CeMg₃ is a metal (Eg = 0 eV). For CeCoGe₂, the band gap is zero. The band gap of Ce₂SiS₅ is approximately 2.34 eV. For Ce₃Sn₇, the band gap is zero. What is the band gap of Ce₂Ni₃Si₅? It has none, as it is a metal. CeCuAl₃ has no band gap: it is a metal. It takes approximately 0.13 eV to lift an electron across the band gap of CeFe₄P₁₂. For CeAuAl₃, the band gap is zero. CeNi₉Si₄ is metallic, so its band gap is 0 eV. Consider Ce₃Cl(SiS₄)₂, which has a band gap of 2.77 eV.